With a band gap of approximately 2.88 eV, SrTb2S4 is a semiconductor.

The band gap is 3.0 eV in Lu0.5Tb0.5VO4, against 0.92 eV in Ba2TbBiO6.

What is the band gap of SbTa3? It has none, as it is a metal.

For TaFe2, the band gap is zero.

Bi2InTaO7 is a semiconductor whose band gap is about 2.81 eV.